Laboratory data

[lab-measured] BiSbTeSe2 (R-3m, in the basal plane): static permittivity = 200
[lab-measured] NdScO3 (Pnma, orthorhombic perovskite, along b, 300 K): static permittivity = 27
[lab-measured] BiFeO3 (R3c, rhombohedrally distorted perovskite, 80 K): static permittivity = 42
[lab-measured] PbGeTeO6 (P312, ceramic, trigonal layered, ordered Ge/Te octahedra, along c, 300 K): static permittivity = 21
[lab-measured] Al2O3 (R-3c, along c): static permittivity = 12
[lab-measured] FeWO4 (P2/c, powder): static permittivity = 20
[lab-measured] MgGeO3 (Pbca, polycrystal): static permittivity = 6.8
[lab-measured] Gd2MnCoO6 (P21/c, polycrystal): static permittivity = 18
[lab-measured] RbBr (Fm-3m): static permittivity = 4.9
[lab-measured] GaSb (F-43m): static permittivity = 16
[lab-measured] Ca4PrB3O10 (Cm, along b): static permittivity = 15
[lab-measured] Sr(NO3)2 (Pa-3, powder, 292 K): static permittivity = 5.3
[lab-measured] Sr5Nb4O15 (P-3c1, polycrystal, 93% dense): static permittivity = 40
[lab-measured] BiMnO3 (C2/c, ceramic, monoclinic perovskite): static permittivity = 30
[lab-measured] YCrO3 (Pnma, polycrystal): static permittivity = 22
[lab-measured] SnS (Pnma, film, herzenbergite (orthorhombic), 300 K): static permittivity = 29
[lab-measured] NaV2O5 (Pmmn, along b): static permittivity = 15
[lab-measured] Al0.6Sc0.4N (P63mc, film, wurtzite, in the basal plane): static permittivity = 19
[lab-measured] ScN (Fm-3m): static permittivity = 30
[lab-measured] YbF3 (Pnma, along a, 295 K): static permittivity = 9.3
[lab-measured] CaCu3Ti4O12 (Im-3, perovskite-derived cubic, 5 K): static permittivity = 100
[lab-measured] SrFCl (P4/nmm, in the basal plane): static permittivity = 8.2
[lab-measured] TiO2 (P42/mnm, along a, 300 K): static permittivity = 86
[lab-measured] Ba3Sr2Nb4O15 (P-3m1): static permittivity = 50